What is the band gap of CsCuPSe3? It is 2.44 eV. $E_g$(CuIn3Se5) = 1.21 eV. The band gap of HoMo6Se8 is 0 eV, as it is metallic. It takes 1.1 eV to lift an electron across the band gap of molybdenum(IV) selenide (MoSe2). Pb2V2Se2O11 has a 2.39 eV band gap. ZnSe0.5Te0.5 is a semiconductor whose band gap is 2.3 eV.